Na8Si46 is metallic, so its bandgap is 0 eV.

Pb0.975Na0.025Se0.5S0.25Te0.25 is a narrow-gap material with a bandgap of 0.28 eV.